The forbidden gap of CaMgSi is approximately 0.26 eV.

Another example is Zn0.95Mg0.05O, with a forbidden gap of around 3.26 eV.